The bandgap of CsHgYSe3 is 2.54 eV.

Cesium chloroplatinate (Cs2PtCl6) has a bandgap of approximately 2.16 eV.

Another example is cesium bismuth telluride, with a bandgap of 0.1 eV.

Cs3(Sb0.43Bi0.57)2Br9 possesses a bandgap of approximately 2.11 eV.

It takes 3.85 eV to lift an electron across the bandgap of CsLa2Ti2NbO10.

Cs2HgGe3S8 ($E_g$ = 3.27 eV) is a wide-gap material.

Cs3Bi0.4Sb1.6Br9 is a semiconductor whose bandgap is 2.47 eV.

Take the bandgap of Cs5Cu3Cl6I2 to be about 3.74 eV.

With a bandgap of 2.19 eV, Cs2MnP2Se6 is a semiconductor.

CsGdZnS3 has a bandgap of about 3.7 eV.